Table 3. Band gap of some solids
Material	E_g (eV)
Mo3Al2C	0
Tb2Al3Si2	0
LaAlO3	5.6
Sr3Al2O6	6.3
ZrAl	0
CuAl0.5Ga0.5O2	2.84